LaCrGe3 is a metal ($E_g$ = 0 eV).

Praseodymium chromite (PrCrO3) is a wide-gap material with an energy gap of approximately 3.2 eV.